NbAs2 has no band gap: it is a metal. Ar has a band gap of 14.2 eV. The valence and conduction bands of Al23O27N5 are separated by 6.2 eV. Another example is SrAlSiH, with a band gap of around 0.63 eV. Another example is CuAlGeSe4, with a band gap of about 2.25 eV. ZrAl has a band gap of 0 eV. It is a metal.